Caesium antimony iodide has a 2.04 eV gap. Take the gap of Pb0.9Cd0.1I2 to be approximately 2.4 eV. BiOBr0.625I0.375 possesses a gap of 1.84 eV. Lutetium triiodide has a gap of 4.2 eV. The gap of Nb3Se12I is approximately 0.2 eV. For Bi4O5I2, $E_g$ = 2.18 eV.